Values from experiment

Task: give the experimental result for Ca3MnH12S2O17 (P-62c, 293 K).
Answer: unit cell a = 8.54 Å, c = 10.809 Å, 9.75 Å³ per atom

Q: What unit cell has been measured for KCrClO3 (P21/c)?
A: 18.98 Å³ per atom.

Task: give the experimental result for PrAs (Fm-3m).
Answer: unit cell a = 5.997 Å, 26.96 Å³ per atom

Task: give the experimental result for Sr2ZnMoO6 (I4/m).
Answer: unit cell a = 5.587 Å, c = 7.986 Å, 12.46 Å³ per atom

Q: What unit cell has been measured for ZrGeTe (P4/nmm, tetragonal ZrSiS-type (PbFCl-type), 300 K)?
A: a = 3.867 Å, c = 8.579 Å.

Q: What unit cell has been measured for SrLa2Se4 (I-43d)?
A: a = 9.124 Å.

Q: What unit cell has been measured for W (Im-3m)?
A: a = 3.165 Å, 15.85 Å³ per atom.

Task: give the experimental result for Ba2Tl2O5 (Pnma).
Answer: unit cell a = 6.05 Å, b = 17.258 Å, c = 6.264 Å, 18.17 Å³ per atom